Laboratory data

| composition | value [eV per unit Al fraction x], lab-measured |
|---|---|
| InP (F-43m, 300 K): Rise of the direct band gap (cathodoluminescence peak) of In(1-x)Al(x)P per unit Al fraction x, linear fit at about 300 K; positive means Al widens the gap, which stays direct for x below 0.44 | 2.23 |
| GaN (F-43m, film, 8 K): Rise of the band-edge photoluminescence energy of zinc-blende AlxGa1-xN with Al fraction x at 8 K: slope of a linear fit, 3.286 eV at x = 0, over layers with x from 0 to about 0.7, with no bowing seen (positive means Al widens the gap) | 1.987 |